Values from experiment

When C8H7IO (Cc, 173 K) is measured, the unit cell is 11.80 Å³ per atom. Researchers measured C38H40Cl6N6O2S2 (P-1, 173 K) and found that its unit cell is a = 8.365 Å, b = 10.028 Å, c = 14.09 Å. When Pr4Se3O4 (Amm2, 293 K) is measured, the unit cell is a = 8.499 Å, b = 4.028 Å, c = 12.926 Å, 20.11 Å³ per atom. Researchers measured LiScSiO4 (Pnma) and found that its unit cell is a = 10.432 Å, b = 5.965 Å, c = 4.817 Å, 10.70 Å³ per atom. Researchers measured Sr28In11 (Imm2) and found that its unit cell is a = 5.826 Å, b = 66.878 Å, c = 8.235 Å, 41.14 Å³ per atom. Researchers measured Ti7O13 (P-1) and found that its unit cell is b = 7.132 Å. Researchers measured BiBrO (P4/nmm) and found that its unit cell is a = 3.923 Å, c = 8.092 Å, 20.76 Å³ per atom. Researchers measured C16H12CdN10S2 (P-1, 294 K) and found that its unit cell is 12.01 Å³ per atom. Researchers measured KBe2BO3F2 (R-3c, 298 K) and found that its unit cell is a = 4.422 Å, c = 37.524 Å, 11.77 Å³ per atom. When Ti0.9823Y0.0177O2 (I41/amd, nanostructure) is measured, the unit cell is a = 3.796 Å, c = 9.576 Å. Researchers measured Dy2Ge2O7 (P41212, powder) and found that its unit cell is c = 12.399 Å. Researchers measured U2Cl5O2 (Cmmm) and found that its unit cell is a = 8.431 Å, b = 13.663 Å, c = 4.106 Å. Researchers measured Ca3B4H12O3 (Cmc21, 298 K) and found that its unit cell is a = 8.998 Å, b = 8.056 Å, c = 11.768 Å, 9.69 Å³ per atom. Researchers measured RbCd(NO2)3 (R3, powder, 295 K) and found that its unit cell is a = 7.629 Å. Researchers measured Be5Au (F-43m) and found that its unit cell is a = 6.097 Å, 9.44 Å³ per atom. When CuGaCr4S8 (F-43m, powder, A-site-ordered spinel (breathing pyrochlore), 300 K) is measured, the unit cell is a = 9.92 Å. When NH4InAs2O7 (P-1) is measured, the unit cell is a = 7.858 Å, b = 8.649 Å, c = 10.515 Å. When Ti2SnC (P63/mmc) is measured, the unit cell is a = 3.163 Å, c = 13.675 Å. When C18H19 (P-1, 133 K) is measured, the unit cell is 8.83 Å³ per atom. Researchers measured C6H13O2N (P-1, 296 K) and found that its unit cell is 8.17 Å³ per atom. Researchers measured Rb2TlAu3 (Pmma, 293 K) and found that its unit cell is a = 5.66 Å, b = 6.741 Å, c = 9.044 Å, 28.76 Å³ per atom. When Y7C2I12N (P-1) is measured, the unit cell is 34.07 Å³ per atom. Researchers measured LiH6C3BrN2 (P21/c, 200 K) and found that its unit cell is 12.48 Å³ per atom. Researchers measured Ca2MnAlO5 (Ima2) and found that its unit cell is a = 14.953 Å, b = 5.463 Å, c = 5.231 Å, 11.87 Å³ per atom.